- Ga2O3 (C2/m, film, 305 K): Franck-Condon (lattice relaxation) energy released after a hole is optically emitted from the nitrogen acceptor at Ev+1.9 eV to the valence band in beta-Ga2O3 (positive = vertical transition lies above the equilibrium one), for dilute N of 2e16 cm-3. The authors assign the level to N on oxygen site III: value (measured) 0.8 eV
- W (Im-3m, 2600 K): Migration enthalpy (barrier for one jump) of a single W vacancy in bcc tungsten at 2600 K, ±0.05 eV: value (measured) 2.02 eV
- TlInTe2 (I4/mcm): Activation energy of conduction from a defect level in p-type TlInTe2 with excess Te (TlInTe2.04, Te taken to be interstitial): the smaller of the values along and across the chains, against 0.12 eV without excess Te: value (measured) 0.1 eV
- LaH2 (Fm-3m): Activation enthalpy for long-range hydrogen self-diffusion with 0.92 extra (interstitial) H per La, LaH2.92, lowered from 0.55 eV in LaH2.00 (a transport barrier far from the dilute limit, not a formation energy): value (measured) 0.17 eV
- Sb2S3 (Pnma, film): Bowing parameter b of the optical band gap of Sb2(S1-xSex)3 over x = 0 to 1, as Se replaces S and the gap falls from 1.62 to 1.08 eV; positive b means the gap lies b*x*(1-x) below the straight line between the ends: value (measured) 0.118 eV
- ZnS (F-43m, film): Peak energy of the excitonic photoluminescence at 4.2-16.7 K of a (001) ZnSe/ZnS strained-layer superlattice with unequal layers, 20 Å of ZnSe and 50 Å of ZnS per period (the energy itself, not a shift; the free-exciton line of plain ZnS lies higher, at 3.800 eV): value (measured) 2.887 eV
- InP (F-43m): Energy of the Hf-related deep level HfA in dilute Hf-doped n-type InP, relative to the conduction band edge (negative means below it); the authors' candidate for isolated substitutional Hf: value (measured) -0.51 eV
- GaN (P63mc, film, 5 K): Photoluminescence peak energy (absolute, not a shift) of a nonpolar (11-20) GaN/AlN superlattice with 2.3 nm GaN wells and 3.6 nm AlN barriers; above the bulk GaN gap: value (measured) 3.7 eV
- HgSe (F-43m): Approximate energy of the resonant donor level of dilute Co (under 1 at%, on Hg sites) in HgSe, lying inside the conduction band (positive: above the band's bottom): value (measured) 0.09 eV
- Fe (Im-3m, powder): Interaction (binding) energy of a pair of Re atoms in bcc Fe (positive = repulsive), extrapolated to zero Re content from 2 and 3 at.% Re, for an atomic distribution frozen in at about 700 K; uncertainty 0.011 eV: value (measured) 0.106 eV
- SrO (Fm-3m): Photon energy of the A-band excitation (6s2 1S0 to 6s6p 3P1) of Pb2+ activator ions in SrO, the lowest absorption band that the dopant adds below the host's absorption edge; an absolute transition energy, not a shift: value (measured) 3.5 eV
- C (Fd-3m, film): Photon-energy threshold of the higher of two new photoconductive levels inside the band gap of Li-doped diamond (energy needed to photoionise the level, which can be filled from the nitrogen donor; the defect's atomic structure is not stated): value (measured) 1.5 eV